Bandgap
- Ba₂SrSc₂Cu₂S₂O₅: 3.12 eV
- CaCuO₂: 1.5 eV
- CuLa₃GeSe₇: 2.0 eV
- Cu1.1Al0.9Se1.9: 2.61 eV